| Crystal | Band gap (eV) |
|---|---|
| PbSe0.5Te0.5 | 0.3 |
| MnCu2GeSe4 | 1.48 |
| SnS1.76Se0.24 | 1.95 |
| La3Se4Cl | 1.75 |
| HfSe2 | 1.13 |
| ErMo6Se8 | 0 |